MnB₂ is a metallic conductor, and has no bandgap. Fe₅SiB₂ is a metallic conductor, and has no bandgap. Ba₂Mg(BO₂)₆ exhibits a bandgap of 6.97 eV. Cr₅B₃ is a metallic conductor, and has no bandgap.